ZnMn2O4
Forbidden gap: 1.7 eV

DyMn2O5
Forbidden gap: 1.78 eV

CaMnO3
Forbidden gap: 1.55 eV

BiMnO3
Forbidden gap: 0.9 eV

Mn2V2O7
Forbidden gap: 1.75 eV

MnC2(SN)2
Forbidden gap: 4.2 eV